Measured properties

composition	unit cell (lab-measured)
GaCuS2 (I-42d)	a = 5.36 Å, c = 10.48 Å
B4.222C (R-3m)	a = 5.6 Å, c = 12.08 Å
Nd4CdPd (F-43m, powder)	a = 14.1 Å
LiNb3O8 (P21/c)	a = 7.46 Å, b = 5.03 Å, c = 15.27 Å
Mo3Sb7 (Im-3m, powder, cubic Ir3Ge7-type, 300 K)	a = 9.57 Å
Na4Al3Si3BrO12 (P-43n, 293 K)	a = 8.93 Å, 15.5 Å³ per atom
KZnInP2 (P-3m1)	a = 4.14 Å, c = 8.08 Å
VH8N2F5 (Pnma, 93 K)	a = 6.32 Å, b = 7.64 Å, c = 10.92 Å, 8.2 Å³ per atom
Pt (Fm-3m)	a = 3.88 Å, 14.6 Å³ per atom
H10C6SN2O3 (P21/c, 296 K)	10.1 Å³ per atom
Cs4In2S5 (P-1, 123 K)	a = 9.69 Å, b = 11.15 Å, c = 7.79 Å
Gd5Si2Ge2 (P21/c, monoclinic, a, setting, 300 K)	a = 7.59 Å
NdPt (Cmcm, polycrystal)	b = 10.77 Å
Zr3Al2 (P42/mnm)	a = 7.63 Å, c = 7 Å
HgCN5H2 (P21/c, 298 K)	12.1 Å³ per atom
C14H14Cl2CuN2O2 (P-1, 297 K)	10.9 Å³ per atom
RbBr (Fm-3m, 298 K)	a = 6.89 Å
Tb3Si2S8I (C2/c)	22.4 Å³ per atom
TiSb2 (I4/mcm, 293 K)	a = 6.66 Å, c = 5.82 Å, 21.5 Å³ per atom
AgCrO2 (R-3m, powder, 295 K)	a = 2.98 Å, c = 18.5 Å
Ti9Fe2B8Ru18 (P4/mbm, 293 K)	a = 17.52 Å, c = 2.97 Å, 12.3 Å³ per atom
EuRhIn (Pnma)	a = 7.44 Å
Hf2Pd (I4/mmm)	a = 3.25 Å, c = 11.06 Å, 19.5 Å³ per atom
CaSiN2 (Pbca, 150 K)	a = 5.12 Å, b = 10.21 Å, c = 14.82 Å